What is the forbidden gap of Fe5SiB2? It has none, as it is a metal.

YFe4P12 has no forbidden gap: it is a metal.

It takes around 1.9 eV to lift an electron across the forbidden gap of CaFe2O4.

EuCu3Fe4O12 is characterized by a forbidden gap of approximately 0.12 eV.